Band-gap energy
- TlBiP2Se6: 1.23 eV
- CdSiP2: 2.2 eV
- LiEuPSe4: 2.0 eV
- Pd5P2: 0 eV
- Mn3P: 0 eV
- RuPAs: 0.8 eV